BaRu4Sb12 is a metal, with no gap.

Another example is YRuO3, with a gap of about 0.07 eV.